Some typical values of the bandgap are 1.0 eV for BaGe₂, 1.93 eV for Na₂MnGe₂Se₆, 0 eV for GeHfIr, 0.76 eV for Ag₆Ge₁₀P₁₂, 2.21 eV for Cu₂MnGeS₄ and 3.26 eV for RbGaGeS₄.